The conduction band of Na2Ta4O11 lies 4.3 eV above its valence band. E_g(TaFeSb) = 0.53 eV. Consider Zn3Ta2O8, which has a band gap of around 4.5 eV. E_g(strontium tin oxide) = 4.16 eV.